Some typical values of the band gap are 3.0 eV for CdSnO₃, 1.64 eV for Cd0.95Be0.05Te, 1.03 eV for Hg0.316Cd0.684Se, 1.05 eV for Cd₄HgTe₅, 2.48 eV for Cd₂NF and 2.8 eV for CdTiO₃.